Some typical values of the band gap are 0 eV for hafnium trialuminide, 0 eV for Co2CrAl, 8.7 eV for Mg3Al2Si3O12, 4.39 eV for CuAlBr3Cl, 0 eV for Mn2Al3 and 7.7 eV for Al4SiO8.